Some typical values of the band gap are 3.92 eV for Mg0.27Zn0.73O and 1.9 eV for YZnAsO.